Iridium disulphide has a 0.9 eV band gap.

It takes 2.3 eV to lift an electron across the band gap of SnP2S6.